Values from experiment

In the laboratory, Nb12O29 (C2/m, powder, 295 K) shows a highest zone-centre phonon of 985 cm⁻¹.
According to lab measurements, AgGaSe2 (I-42d) has a highest zone-centre phonon of 252.1 cm⁻¹.
According to lab measurements, GaTe (P63/mmc, by Raman spectroscopy, on a film) has a highest zone-centre phonon of 287 cm⁻¹.
In the laboratory, Sb (R-3m, at room temperature, by Raman spectroscopy, on crystalline antimony of 99.999% purity) shows a highest zone-centre phonon of 150 cm⁻¹.
According to lab measurements, FeSi (P213, cubic, 20 K) has a highest zone-centre phonon of 466 cm⁻¹.
In the laboratory, Y2MnCoO6 (P21/c, polycrystal, 10 K) shows a highest zone-centre phonon of 634 cm⁻¹.
In the laboratory, Cs2TeCl6 (Fm-3m, powder) shows a highest zone-centre phonon of 286 cm⁻¹.
According to lab measurements, GaSb0.942Bi0.058 (F-43m, film, 295 K) has a highest zone-centre phonon of 225 cm⁻¹.
According to lab measurements, SO2 (Aea2) has a highest zone-centre phonon of 1322 cm⁻¹.
In the laboratory, AlAs (F-43m, zinc blende) shows a highest zone-centre phonon of 363 cm⁻¹.
According to lab measurements, NbI2O (C2) has a highest zone-centre phonon of 612 cm⁻¹.
According to lab measurements, CaUO4 (R-3m) has a highest zone-centre phonon of 696 cm⁻¹.
In the laboratory, Cs2PtI6 (Fm-3m, powder) shows a highest zone-centre phonon of 180 cm⁻¹.
According to lab measurements, Mg2.74Fe0.15Al0.16Si1.94H3.95O9 (P31m) has a highest zone-centre phonon of 3705 cm⁻¹.
In the laboratory, Mg0.956Fe2.044O4 (Fd-3m) shows a highest zone-centre phonon of 707 cm⁻¹.
In the laboratory, Cs2P3 (Fmmm) shows a highest zone-centre phonon of 507 cm⁻¹.
According to lab measurements, ScNi2SbO6 (R3, polycrystal) has a highest zone-centre phonon of 723 cm⁻¹.
In the laboratory, Ta2Se8I (I422, 295 K) shows a highest zone-centre phonon of 271 cm⁻¹.
According to lab measurements, CuGeO3 (Pmma, powder, orthorhombic, 300 K) has a highest zone-centre phonon of 880 cm⁻¹.
In the laboratory, SiO2 (P42/mnm, rutile (stishovite)) shows a highest zone-centre phonon of 967 cm⁻¹.
According to lab measurements, Fe0.92O (Fm-3m, 295 K) has a highest zone-centre phonon of 322.3 cm⁻¹.
According to lab measurements, Cr2CdSe4 (Fd-3m) has a highest zone-centre phonon of 288 cm⁻¹.
In the laboratory, CeFeAsO (P4/nmm, powder) shows a highest zone-centre phonon of 450 cm⁻¹.
According to lab measurements, BeAl1.9917Cr0.0067Fe0.0016O4 (Pnma, 295 K) has a highest zone-centre phonon of 957 cm⁻¹.